It takes about 3.8 eV to lift an electron across the energy gap of BaS.

The accepted value for the energy gap of Ag2BaGeSe4 is 1.57 eV.

BaCo2As2 is a metal, with no energy gap.

Ba2YGaTe5 is known to have an energy gap of about 1.08 eV.

BaBiSe3 and BaSi2 have energy gaps of 0.9 and 1.3 eV, respectively.